| Compound | Eg (eV) |
|---|---|
| Ca3AlSb3 | 0.65 |
| La4FeSb2S10 | 1.0 |
| K2CsSb | 1.0 |
| Eu(CdSb)2 | 0.52 |
| Y4GaSbS9 | 2.06 |
| KSbS2 | 1.67 |
| NaSb | 0.82 |
| Ag5SbS4 | 1.6 |
| K6Sb12O18(SbS3)2 | 2.25 |
| Ga0.877In0.123As0.112Sb0.888 | 0.58 |